{"formula": "ZnSe (F-43m, 295 K): Approximate decrease of the band gap of ZnSe1-xOx per 1% of Se replaced by O, for x from 0 to 0.0135 (positive means the gap narrows)", "source": "experimental", "value [eV per atomic percent O]": 0.1}